EuPO4 (P21/c, powder) | lab-measured | unit cell b = 6.864 Å
SrSn2As2 (R-3m) | lab-measured | unit cell a = 4.204 Å, c = 26.726 Å, 27.27 Å³ per atom
PrIrP (I41md) | lab-measured | unit cell a = 4.069 Å, c = 14.206 Å
SbCN6H3 (P-1, 173 K) | lab-measured | unit cell 13.17 Å³ per atom